Laboratory data

## Mg2SiO4 (Pnma, olivine, 291 K): Raman mode at 587 cm-1
Measured results
value: 0.28 cm-1/kbar

## Si (Fd-3m): Initial (zero-pressure) hydrostatic-pressure slope dω/dP of the zone-centre optical (Raman) phonon of bulk crystalline Si, the linear term of a quadratic fit; positive means the frequency rises under compression (±0.03)
Measured results
value: 0.52 cm-1/kbar

## SiO2 (P42/mnm): Initial pressure slope of the frequency of stishovite's A1g Raman mode (754 cm-1 at 1 atm), from a quadratic fit up to 410 kbar; positive means it stiffens under compression
Measured results
value: 0.311 cm-1/kbar